For NaNbO3, Eg = 3.4 eV. Consider Sr2V2O7, which has a band gap of 2.97 eV. CeScO3's band gap is approximately 2.91 eV. How wide is the band gap in TeO3? It's about 3.25 eV. BiNiO3 exhibits a band gap of approximately 1.1 eV. SnWO4 (α) has a band gap of 1.7 eV. The band gap of AgNb0.35Ta0.65O3 is around 3.0 eV. Nd3WO6Cl3 and ZrW2O8 have band gaps of 3.66 and 4.0 eV, respectively. The accepted value for the band gap of Ag2Mo3Te3O16 is 2.85 eV.